The band gap is 0 eV for HfGe2, 1.94 eV for BaHf0.54Zr0.46S3, 5.0 eV for Nd2Hf2O7, 1.89 eV for BaHf0.365Zr0.635S3, 0 eV for Pd2HfAl and 0 eV for HfSi2.